For SrY2O4, Eg = 6.1 eV. Sr2MnGe2O7 (Eg = 3.5 eV) is a wide-gap material. SrPt4Ge12 is metallic, so its band gap is 0 eV. The accepted value for the band gap of SrGa2O4 is about 4.7 eV.